Laboratory data

formula	band gap (experimental) [eV]
SrTiO3 (Pm-3m, powder, photoelectrochemical photocurrent spectrum)	3.2
Sr5Ti4O13 (I4/mmm, film, 48.4 nm, ellipsometry and reflectivity, in the basal plane)	3.37